With a band gap of 0.11 eV, Pb0.85Sn0.15Te is a narrow-gap material. What is the band gap of Ni₂SnU₂? It has none, as it is a metal. The accepted value for the band gap of Pb0.83Sn0.17Se is 0.11 eV. For AuSn₂, the band gap is zero. Li₂MnSnSe₄ is a semiconductor. Its band gap is around 2.03 eV. How wide is the band gap in SrHgSnS₄? It's 2.72 eV.